Measured properties

By experiment, one obtains for TaRu (P4/mmm) a unit cell of a = 3.02 Å, c = 3.37 Å, 15.37 Å³ per atom.

Measurements on K2NbO3F (I4/mmm) yield a unit cell of a = 3.956 Å, c = 13.67 Å.

By experiment, one obtains for ZrV2 (Fd-3m) a unit cell of a = 7.439 Å, 17.15 Å³ per atom.

Measurements on Cs6Dy21S34Cl (C2/m, 293 K) yield a unit cell of 27.45 Å³ per atom.

By experiment, one obtains for SiO2 (P3221) a unit cell of a = 4.912 Å, c = 5.404 Å, 12.55 Å³ per atom.

By experiment, one obtains for Er3Ru2In4 (P-6, powder) a unit cell of a = 8.008 Å, c = 3.588 Å.

By experiment, one obtains for Na3ScBr6 (P-31c) a unit cell of a = 7.251 Å, c = 13.081 Å, 29.78 Å³ per atom.

Measurements on Ti2.708Al1.232Fe0.06 (P63/mmc) yield a unit cell of a = 5.772 Å, c = 4.632 Å.

Measurements on Zn2SeO3F2 (Pnma, 153 K) yield a unit cell of a = 7.276 Å, b = 10.042 Å, c = 5.256 Å, 12.00 Å³ per atom.

By experiment, one obtains for PbTe (Fm-3m, powder, rock salt, 300 K) a unit cell of a = 6.462 Å.

Measurements on Mo3H9Br3Cl4O4 (P21/c) yield a unit cell of 16.36 Å³ per atom.

By experiment, one obtains for AgRhO2 (R-3m, powder) a unit cell of a = 3.069 Å, c = 18.591 Å.

By experiment, one obtains for EuAuSb (P63/mmc) a unit cell of a = 4.671 Å.

Measurements on CsIO3 (R3m) yield a unit cell of a = 6.605 Å.

Measurements on Pr3AlN0.985O0.06 (Pm-3m) yield a unit cell of a = 4.971 Å.

Measurements on K2SiF6 (Fm-3m) yield a unit cell of a = 8.046 Å, 14.47 Å³ per atom.